Band gap
- Ba3Lu4O9: 5.64 eV
- lutetium manganite (LuMnO3): 1.1 eV
- lutetium gallium garnet (Lu3Ga5O12): 5.53 eV
- Os2Lu: 0 eV
- lutetium monosilicide: 0 eV
- lutetium sesquicarbide (Lu2C3): 0 eV
- lutetium dicarbide: 0 eV
- lutetium (Lu): 0 eV
- lithium lutetium fluoride: 11.0 eV
- Cs2NaLu0.995Ce0.005Br6: 6.46 eV